Another example is NbBr5, with a band gap of 2.0 eV. Sr2FeNbO6 and Nb2SnO6 have band gaps of 2.06 and 2.3 eV, respectively. What is the band gap of NbP? It has none, as it is a metal. What is the band gap of Nb3Sn? It has none, as it is a metal. It takes around 3.8 eV to lift an electron across the band gap of Ba5Nb4O15. The conduction band of Pb2NbO2(SeO3)2Cl lies 3.67 eV above its valence band. Nb3Sb has no band gap: it is a metal. The band gap of Nb5Si3 is 0 eV, as it is metallic. Lu3NbO7 is a wide-gap material whose band gap is approximately 3.8 eV.